What is the band gap of molybdenum digermanide? It has none, as it is a metal. Molybdenum trioxide (MoO3) possesses a band gap of approximately 3.0 eV. For Sr2ZnMoO6, the band gap is 2.7 eV. With a band gap of 1.6 eV, vanadyl molybdate is a semiconductor.